Some typical values of the bandgap are 3.28 eV for Gd2MoO6, 3.24 eV for NaBiMoWO8, 0 eV for Be22Mo, 0 eV for AgMo6S8, 0 eV for PrMo6Se8, 2.9 eV for InSbMoO6, 3.39 eV for MoH2Te2O8, 3.0 eV for MoO3, 1.1 eV for MoSe2 and 0 eV for YMo6S8.